Table 5. Forbidden gap of some solids
Material	Eg (eV)
SiC (α)	3.0
C4H8N2O3	4.95
Hg(CNO)2	4.4
CsBiC4	0
Fe3C	0
MgNi3C	0
C28H20F4N6	0.81
KC6	0
V2AlC	0
V2GeC	0